ZnBi₂O₆ has a 1.8 eV band gap.

MnO is a wide-gap material. Its band gap is 3.6 eV.

With a band gap of 1.76 eV, SrPbO₃ is a semiconductor.

Nd₂O₃ is known to have a band gap of 4.6 eV.

The band gap of Bi₂MoO₆ (2.7 eV) is narrower than that of NdVO₄ (zircon) (3.72 eV).

SiHO0.14 (Eg = 2.47 eV) is a semiconductor.

The accepted value for the band gap of Yb₂O₃ is approximately 4.9 eV.

It takes 2.82 eV to lift an electron across the band gap of CrTaO₄.

BiMnVO₅ (Eg = 1.8 eV) is a semiconductor.